Experimental results

FeV2O4 (Fd-3m, powder, 300 K) by measurement -> unit cell a = 8.452 Å